Measured properties

| compound | unit cell, lab-measured |
|---|---|
| InBr3 (C2/m) | 30.33 Å³ per atom |
| PH3O4 (P212121, 295 K) | a = 4.598 Å, b = 8.443 Å, c = 14.304 Å, 8.68 Å³ per atom |
| Na3DyCl6 (P21/c, 293 K) | 25.48 Å³ per atom |
| ErTlS2 (R-3m) | a = 3.96 Å, c = 22.47 Å, 25.43 Å³ per atom |
| MgSiO3 (P21/c) | 10.45 Å³ per atom |
| CsB3O5 (P212121) | a = 6.213 Å, b = 8.521 Å, c = 9.17 Å, 13.49 Å³ per atom |
| Ti2CoS4 (C2/m, powder) | c = 5.894 Å |
| Zn13Fe (C2/m, powder) | b = 7.605 Å, c = 5.074 Å |
| UTe6O6F30 (C2/m) | 18.12 Å³ per atom |
| AgLaSiS4 (P21/c, 298 K) | c = 6.947 Å |
| H12Au2C6S3Cl6 (P21/c, 173 K) | 14.52 Å³ per atom |
| RbSi (P-43n, 293 K) | a = 13.042 Å, 34.66 Å³ per atom |
| CuCl (P63mc) | a = 3.91 Å, c = 6.42 Å, 21.25 Å³ per atom |
| ZrN0.91 (Fm-3m) | a = 4.58 Å |
| Fe3C10SeO10 (P21/c) | 15.61 Å³ per atom |
| SnSe2 (P-3m1, powder) | c = 6.14 Å |
| ZrNb (Im-3m) | a = 3.44 Å |
| AgH5C4N2 (P21/c, 293 K) | 10.68 Å³ per atom |
| Ba4Nd4Zn3PtO15 (P63mc) | a = 11.719 Å, c = 6.847 Å, 15.08 Å³ per atom |
| LiNd2IrO6 (P21/c) | 12.01 Å³ per atom |
| VOCl (P2/c, powder, monoclinic low-temperature phase, P112/n, 2 K) | c = 7.896 Å |
| SrSn (Cmcm) | a = 5.033 Å, b = 12 Å, c = 4.493 Å, 33.92 Å³ per atom |
| LaCrO4 (P21/c, powder) | b = 7.235 Å |
| Y2Ti2O7 (Fd-3m, powder, 303 K) | a = 10.097 Å |
| U3H2O10 (P-1) | 14.16 Å³ per atom |
| Mn3B7ClO13 (Pca21) | a = 8.678 Å, b = 8.688 Å, c = 12.29 Å, 9.65 Å³ per atom |
| Sb2S3 (Pnma, powder) | c = 11.248 Å |
| TbInAg2 (Fm-3m) | a = 6.896 Å, 20.50 Å³ per atom |
| Cu2SO4 (Fddd) | a = 4.748 Å |
| Li2In2GeS6 (Cc, 296 K) | 22.29 Å³ per atom |
| TiC (Fm-3m) | a = 4.6 Å, 12.17 Å³ per atom |
| C7H5NO2 (P-1, 293 K) | 9.91 Å³ per atom |